| formula | unit cell, experimental |
|---|---|
| Ni2InSbO6 (R3, powder, ordered corundum derivative (Ni3TeO6 type), hexagonal setting) | a = 5.22 Å, c = 14.01 Å |
| LaRu4P12 (Im-3, powder) | a = 8.06 Å |
| CoH8C3N2O6 (P212121, 110 K) | a = 7.3 Å, b = 7.94 Å, c = 13.83 Å, 10.0 Å³ per atom |
| Na4I2O (I4/mmm) | a = 4.66 Å, c = 15.94 Å, 24.7 Å³ per atom |
| Co3S4 (Fd-3m) | a = 9.4 Å, 14.8 Å³ per atom |
| Na2ZrSi4O11 (C2/c) | 12.8 Å³ per atom |
| Ba0.4Sr0.57Eu0.03Al2O4 (P63) | c = 8.58 Å |
| AgGaS2 (Pna21, nanostructure) | a = 6.58 Å, b = 8.07 Å, c = 6.45 Å |
| YHSO5 (P21/c, 293 K) | 11.1 Å³ per atom |
| Co3V2O8 (Cmce, powder, 14 K) | a = 6.03 Å, b = 11.48 Å, c = 8.3 Å |
| LiSmEuH2O2 (I4/mmm, powder, K2NiF4-type tetragonal) | a = 3.58 Å, c = 12.99 Å |
| Te (P3121) | a = 4.46 Å, c = 5.93 Å, 34.0 Å³ per atom |